Na2HC3N3O3
Bandgap: 5.06 eV

GdRh3C
Bandgap: 0 eV

CaPtAs
Bandgap: 0 eV

CaFe2O4
Bandgap: 1.9 eV

CaSnO3
Bandgap: 4.4 eV

Ca5Ga2Sb6
Bandgap: 0.43 eV

Ca2Al3Si4
Bandgap: 0 eV

Cd0.5Ca0.5O
Bandgap: 2.83 eV

CaMg2N2
Bandgap: 3.2 eV

CaMg2AlN3
Bandgap: 3.54 eV